Values from experiment

Experiments find that ErV2Ga4 (I4/mmm) has a unit cell of a = 6.58 Å, c = 5.24 Å, 16.2 Å³ per atom.

Experiment gives PbI2 (P3m1, 10-layer polytype) a unit cell of a = 4.56 Å.